Hg₃AsS₄Br
Band gap: 2.43 eV

PdPAs
Band gap: 0.45 eV